For CsSnCl2.7Br0.3, Eg = 2.71 eV. Sn3PO4F3 has a 4.31 eV band gap.